Measured properties

- VN (Fm-3m, 298 to 1000 K): linear thermal expansion coefficient (measured) 9.7 10⁻⁶/K
- ThSiO4 (I41/amd, in the basal plane, 298 to 1173 K): linear thermal expansion coefficient (measured) 3.5 10⁻⁶/K
- CaZrF6 (Fm-3m, 300 K): linear thermal expansion coefficient (measured) -11.5 10⁻⁶/K
- TiHfInC (P63/mmc, 300 to 1273 K): linear thermal expansion coefficient (measured) 8.6 10⁻⁶/K
- Y2Si2O7 (C2/m, powder, 298.15 to 1773.15 K): linear thermal expansion coefficient (measured) 4.73 10⁻⁶/K
- Fe2N0.721C0.159 (P-31m, in the basal plane, 295 to 573 K): linear thermal expansion coefficient (measured) 16.5 10⁻⁶/K
- LiBr (Fm-3m, 300 K): linear thermal expansion coefficient (measured) 49.8 10⁻⁶/K
- Sc0.9Yb0.1BO3 (R-3c, in the basal plane, 303 to 774 K): linear thermal expansion coefficient (measured) 1.05 10⁻⁶/K
- Gd2O3 (C2/m, along c, 293 to 1173 K): linear thermal expansion coefficient (measured) 13.9 10⁻⁶/K
- PH6NO4 (I-42d, in the basal plane, 295 K): linear thermal expansion coefficient (measured) 27.2 10⁻⁶/K
- Zr2Co (I4/mcm, powder, in the basal plane, 303 to 573 K): linear thermal expansion coefficient (measured) 25.6 10⁻⁶/K
- Y2O3 (Ia-3, powder, 293 to 793 K): linear thermal expansion coefficient (measured) 7.4 10⁻⁶/K
- TiO2 (I41/amd, along c, at 298 K, by synchrotron x-ray diffraction, on a powder): linear thermal expansion coefficient (measured) 8.43 10⁻⁶/K
- CaMg(SiO3)2 (C2/c, powder, 300 K): linear thermal expansion coefficient (measured) 7.2 10⁻⁶/K
- LiInS2 (Pna21, orthorhombic wurtzite-type (beta-NaFeO2 type), along a, 293 K): linear thermal expansion coefficient (measured) 9 10⁻⁶/K
- Mg3Sb2 (P-3m1, powder, trigonal, CaAl2Si2-type, along c, 299 to 770 K): linear thermal expansion coefficient (measured) 24.2 10⁻⁶/K
- Ga2O3 (R-3c, film, along c, 273 K): linear thermal expansion coefficient (measured) 9.206 10⁻⁶/K
- Fe2N0.658C0.262 (P-31m, along c, 295 to 573 K): linear thermal expansion coefficient (measured) 14.5 10⁻⁶/K
- Cd0.78Mg0.22 (P63/mmc, in the basal plane, 335 to 572 K): linear thermal expansion coefficient (measured) 40.1 10⁻⁶/K
- Mn (I-43m, 293 K): linear thermal expansion coefficient (measured) 22.7 10⁻⁶/K
- Si3N4 (P31c, powder, in the basal plane, 293 to 1273 K): linear thermal expansion coefficient (measured) 2.82 10⁻⁶/K
- Y3Al5O12 (Ia-3d, 295 K): linear thermal expansion coefficient (measured) 6.1 10⁻⁶/K
- CsPbI3 (Pnma, powder, delta (room-temperature polymorph), 298 to 609 K): linear thermal expansion coefficient (measured) 39.3 10⁻⁶/K
- Mg2SiO4 (Imma, powder, along c, 293 K): linear thermal expansion coefficient (measured) 9.14 10⁻⁶/K
- SiO2 (Cc, 298 K): linear thermal expansion coefficient (measured) 21 10⁻⁶/K
- U (Cmcm, polycrystal, 298 K): linear thermal expansion coefficient (measured) 13.9 10⁻⁶/K
- Lu (P63/mmc, in the basal plane, 295 K): linear thermal expansion coefficient (measured) 4.8 10⁻⁶/K
- MgTi2O5 (Cmcm, powder, pseudobrookite, along c, 298 to 873 K): linear thermal expansion coefficient (measured) 15.64 10⁻⁶/K
- Ba2MgSi2O7 (C2/c, powder, along a, 303 to 1273 K): linear thermal expansion coefficient (measured) 8.67 10⁻⁶/K
- ZnO (Fm-3m, nanostructure, 298 K): linear thermal expansion coefficient (measured) 15.9 10⁻⁶/K
- SrNdNiO4 (I4/mmm, 298 to 1273 K): linear thermal expansion coefficient (measured) 11.1 10⁻⁶/K
- Ca3Al2(SiO4)3 (Ia-3d, 298 K): linear thermal expansion coefficient (measured) 6.82 10⁻⁶/K